{"formula": "TbCo2Si2 (I4/mmm, of the Tb moments, for Tb)", "source": "lab-measured", "direction of the moments": "along c"}
{"formula": "EuCd2As2 (P-3m1, at 2.3 K, by resonant elastic x-ray scattering, on a single crystal)", "source": "lab-measured", "direction of the moments": "in the basal plane"}
{"formula": "HoGa2 (P6/mmm, below 6.5 K, by neutron diffraction, on a powder)", "source": "lab-measured", "direction of the moments": "along a"}
{"formula": "DyIr2Si2 (I4/mmm, of the Dy moments, by neutron diffraction, for Dy)", "source": "lab-measured", "direction of the moments": "along c"}
{"formula": "PrNi (Cmcm, of the Pr moments, by magnetisation measurements, on a single crystal, for Pr)", "source": "lab-measured", "direction of the moments": "along the 4.37 Å axis"}
{"formula": "TbB4 (P4/mbm, at 11 K, by neutron diffraction, on a single crystal)", "source": "lab-measured", "direction of the moments": "in the basal plane"}
{"formula": "HoCrO4 (I41/amd)", "source": "lab-measured", "direction of the moments": "in the basal plane"}
{"formula": "Ba2Mn3Sb2O2 (I4/mmm, for Mn in the MnSb₄ layers, at 6 K, by neutron diffraction, on a single crystal)", "source": "lab-measured", "direction of the moments": "along c"}
{"formula": "LiCrO2 (R-3m, in a 120° pattern)", "source": "lab-measured", "direction of the moments": "in a plane containing c"}
{"formula": "Dy2CoGa8 (P4/mmm, of the Dy moments, by magnetisation, on a single crystal, for Dy)", "source": "lab-measured", "direction of the moments": "along c"}
{"formula": "NdBi (Fm-3m)", "source": "lab-measured", "direction of the moments": "along [001]"}
{"formula": "CePd2As2 (I4/mmm, at 2 K, by magnetisation, on a single crystal)", "source": "lab-measured", "direction of the moments": "along c"}
{"formula": "DyNi2Si2 (I4/mmm, of the Dy moments, by magnetisation measurements, on a single crystal, for Dy)", "source": "lab-measured", "direction of the moments": "along c"}
{"formula": "CrAgSe2 (R3m, at 4.2 K, by neutron diffraction, on a powder)", "source": "lab-measured", "direction of the moments": "in the basal plane"}
{"formula": "Cr2ErSi2 (I4/mmm, of the Er moments, with the Cr moments along c, below 2.4 K, by neutron diffraction, for Er)", "source": "lab-measured", "direction of the moments": "in the basal plane"}
{"formula": "DyNi2P2 (I4/mmm, of the Dy moments, by neutron diffraction, on a powder, for Dy)", "source": "lab-measured", "direction of the moments": "along c"}
{"formula": "Pr5Si3 (I4/mcm, down to 3 K, by magnetisation, on a single crystal)", "source": "lab-measured", "direction of the moments": "in the basal plane"}
{"formula": "GdCuSn (P63mc, at a low temperature, by Mössbauer spectroscopy)", "source": "lab-measured", "direction of the moments": "along c"}
{"formula": "PrSi2Ni2 (I4/mmm, of the Pr moments, at 1.6 K, by neutron diffraction, on a single crystal, for Pr)", "source": "lab-measured", "direction of the moments": "along c"}
{"formula": "PrFeAsO (P4/nmm, of the Fe moments, in a slightly orthorhombic distortion of the tetragonal structure, at 5 K, by neutron diffraction, on a polycrystal, for Fe)", "source": "lab-measured", "direction of the moments": "along [110]"}
{"formula": "EuCuP (P63/mmc, of the Eu moments, at 2 K, by magnetisation measurements, on a single crystal, for Eu)", "source": "lab-measured", "direction of the moments": "along c"}
{"formula": "EuTiO3 (I4/mcm, of the Eu moments, at 2 K, by resonant x-ray scattering, on a single crystal, for Eu)", "source": "lab-measured", "direction of the moments": "along [110]"}
{"formula": "HoNi2B2C (I4/mmm, of the Ho moments, below about 5 K, for Ho)", "source": "lab-measured", "direction of the moments": "along [110]"}
{"formula": "CrBr3 (R-3, at 6 K, by neutron diffraction, on a powder)", "source": "lab-measured", "direction of the moments": "along c"}